Reported measurements

## FeNiPt2 (P4/mmm)
Measured results
unit cell: a = 2.71 Å, c = 3.66 Å

## InP2H14C3N2O6F (P-1, 293 K)
Measured results
unit cell: 9.1 Å³ per atom

## Cs3Cu20Te13 (Fm-3, 293 K)
Measured results
unit cell: a = 14.76 Å, 22.3 Å³ per atom

## CuAsPbS3 (Pmn21)
Measured results
unit cell: a = 7.63 Å, b = 8.08 Å, c = 8.74 Å, 22.4 Å³ per atom

## FeH13C5Br4NF (Cmc21, 290 K)
Measured results
unit cell: a = 15.05 Å, b = 16.33 Å, c = 10.72 Å, 13.2 Å³ per atom

## Mn3P (I-4)
Measured results
unit cell: a = 9.18 Å, c = 4.61 Å, 12.1 Å³ per atom

## ErPd2Sn (Fm-3m, powder)
Measured results
unit cell: a = 6.68 Å

## K2PdF4 (C2/m)
Measured results
unit cell: a = 9.75 Å, b = 5.98 Å, c = 4.2 Å

## Mn3GeN0.75 (I4/mcm, 295 K)
Measured results
unit cell: a = 5.43 Å, c = 8.12 Å

## LiYbS2 (R-3m)
Measured results
unit cell: a = 3.81 Å

## Dy2Mn2O7 (Fd-3m)
Measured results
unit cell: a = 9.93 Å

## Ca5Zr3F22 (P21212, 296 K)
Measured results
unit cell: a = 7.41 Å, b = 9.98 Å, c = 9.9 Å, 12.2 Å³ per atom